Forbidden gap
- Gd2FeSbO7: 2.15 eV
- GdMo6Se8: 0 eV
- Ba2GdSbO6: 4.46 eV
- GdRh3B: 0 eV
- Y2GdSbO7: 2.44 eV
- GdRh3C: 0 eV